## PtS2 (P-3m1, nanostructure, 1 layer)
Experimental results
optical gap: 1.6 eV

## Ti0.92Fe0.08O2 (P42/mnm, film, spectroscopic ellipsometry at room temperature)
Experimental results
optical gap: 3.42 eV

## MoS0.9Se1.1 (P63/mmc, 1 layer, A exciton in transmission, 0 K)
Experimental results
optical gap: 1.8 eV

## TeO3 (R-3c, at an unstated temperature, by diffuse reflectance)
Experimental results
optical gap: 3.1 eV

## Ba(AuS)2 (I41/amd, at an unstated temperature)
Experimental results
optical gap: 2.49 eV

## AgSbO3 (R-3, at room temperature, by spectroscopic ellipsometry, on a pressed pellet)
Experimental results
optical gap: 2.5 eV

## Sn0.98Y0.02O2 (P42/mnm, nanostructure, UV-Vis diffuse reflectance)
Experimental results
optical gap: 3.49 eV

## In1.92W0.08O3 (Ia-3, film, UV-visible transmission)
Experimental results
optical gap: 3.62 eV

## Cs2TiBr2I4 (Fm-3m, indirect optical onset)
Experimental results
optical gap: 1.04 eV

## WS2 (P-6m2, film, 1 layer, A exciton absorption peak)
Experimental results
optical gap: 2.01 eV

## Li2In2SiSe6 (Cc, at an unstated temperature)
Experimental results
optical gap: 2.54 eV

## V2O5 (Pmmn, film, alpha, layered orthorhombic, UV-vis-NIR absorbance with integrating sphere)
Experimental results
optical gap: 2.2 eV

## KSnSb (P63mc, from a Tauc plot for an indirect gap, at an unstated temperature, by diffuse reflectance)
Experimental results
optical gap: 0.54 eV

## AgGaO2 (R-3m, powder, optical onset)
Experimental results
optical gap: 2.4 eV

## Lu3Al5O12 (Ia-3d, exciton band in synchrotron excitation spectrum of self-trapped exciton emission, 10 K)
Experimental results
optical gap: 7.3 eV

## C6H6 (Pbca, lowest singlet exciton)
Experimental results
optical gap: 4.7 eV